EuNbO₄ ($E_g$ = 4.73 eV) is a wide-gap material.

La₃NbO₇ has a bandgap of around 3.9 eV.

With a bandgap of about 2.91 eV, CeScO₃ is a semiconductor.

Li₂SrTa₂O₇ ($E_g$ = 3.9 eV) is a wide-gap material.